CsAgCl₂ possesses a gap of 4.17 eV. Another example is RbZnAgS₂, with a gap of about 2.05 eV. Ag₂CdSiS₄ is a semiconductor with a gap of around 2.56 eV. Another example is silver aluminum selenide (AgAlSe₂), with a gap of about 2.55 eV. Ag₂Nb₄O₁₁ exhibits a gap of around 3.1 eV. Silver telluride is a narrow-gap material whose gap is 0.06 eV. How wide is the gap in Ag₂GeS₃? It's approximately 1.98 eV. Na0.3K0.7Ag2PS4 has a gap of approximately 2.89 eV. The gap of Cs₂AgTlCl₆ is 1.96 eV. It takes 1.63 eV to lift an electron across the gap of CsAgSe₄.